Sr2V2Se3O13 is a semiconductor with a band gap of around 2.96 eV. Sr2InSbO6 has a wider band gap (4.2 eV) than Sr2CuO3 (1.5 eV). SrO is an insulator with a band gap of 5.8 eV. It takes 4.1 eV to lift an electron across the band gap of Sr3GeOS4. Sr2MgMoO6 is a semiconductor whose band gap is about 2.7 eV.